Al₂CdSe₄ has a band gap of around 2.95 eV. Silver indium selenide (AgInSe₂) (Eg = 1.23 eV) is a semiconductor. The band gap in copper zinc silicon selenide (Cu₂ZnSiSe₄) amounts to around 2.2 eV. Consider La₂PbSe₄, which has a band gap of approximately 1.26 eV. BaBiSe₃ possesses a band gap of 0.9 eV. For lead(II) selenide (PbSe), the band gap is about 0.27 eV.